PdSn has a band gap of 0 eV. It is a metal.

With a band gap of approximately 2.1 eV, CsSnBr2Cl is a semiconductor.

BaZr0.5Sn0.5O3 is a wide-gap material. Its band gap is about 4.2 eV.

The band gap of Sn (white) is 0 eV, as it is metallic.

Consider Ba3SnSb2Se8, which has a band gap of 0.97 eV.

Rb2SnCl6 ($E_g$ = 4.42 eV) is a wide-gap material.